Al0.2Ga1.8O3
Band gap: 4.79 eV

Ag2WO4
Band gap: 3.21 eV